Another example is DyV2BiO8, with a band gap of approximately 2.66 eV.

For Dy(FeGe)2, the band gap is zero.

With a band gap of 3.28 eV, dysprosium chromite is a wide-gap material.

CdDy2S4 has a band gap of around 2.5 eV.